CoU6 is a metallic conductor, and has no band gap.

Uranium diarsenide (UAs2) is a metallic conductor, and has no band gap.